The band gap of TlPb2Br0.5I4.5 is approximately 2.39 eV.

With a band gap of 1.36 eV, potassium iodoplatinate (K2PtI6) is a semiconductor.